| Compound | Eg (eV) |
|---|---|
| Pb₂P₂Se₆ | 1.88 |
| BaGe₇P₁₂ | 1.6 |